Reported measurements

By experiment, one obtains for Mg0.951Fe0.062SiO3 (Pnma, 290 K) a unit cell of b = 6.9 Å. By experiment, one obtains for NdB3O6 (C2/c) a unit cell of 10.2 Å³ per atom. Measurements on CdH14C4SN2Cl2O5 (P21, 293 K) yield a unit cell of 10.2 Å³ per atom. Measurements on C2H3 (P-1, 154 K) yield a unit cell of 8.2 Å³ per atom. By experiment, one obtains for AlN (P63mc, wurtzite) a unit cell of a = 3.11 Å. Measurements on Ba3Ta2Cd0.826Ni0.174O9 (P-3m1) yield a unit cell of a = 5.85 Å, c = 7.2 Å. By experiment, one obtains for C34H26F2N4S2 (P-1, 293 K) a unit cell of a = 7.06 Å, b = 7.86 Å. Measurements on MgNi3C0.968 (Pm-3m, 295 K) yield a unit cell of a = 3.81 Å. By experiment, one obtains for Na0.7K0.3MgF3 (Pnma, 293 K) a unit cell of a = 5.52 Å, b = 7.81 Å, c = 5.49 Å. By experiment, one obtains for Ba3SbFe3Si2O14 (P321, powder, 295 K) a unit cell of a = 8.51 Å, c = 5.25 Å. By experiment, one obtains for Li1.884Ni0.0384O (Fm-3m) a unit cell of a = 4.62 Å. Measurements on BaH2O2 (P21/c, 150 K) yield a unit cell of 12.4 Å³ per atom. By experiment, one obtains for Nb2CoO6 (Pbcn) a unit cell of a = 14.15 Å, b = 5.71 Å, c = 5.04 Å, 11.3 Å³ per atom. Measurements on HfNBr (R-3m) yield a unit cell of a = 3.61 Å, c = 29.29 Å. Measurements on Er3Mg0.5SiS7 (P63) yield a unit cell of a = 9.75 Å, c = 5.64 Å. By experiment, one obtains for Zr(MoO4)2 (C2/c, 293 K) a unit cell of a = 11.42 Å, b = 7.93 Å, c = 7.46 Å.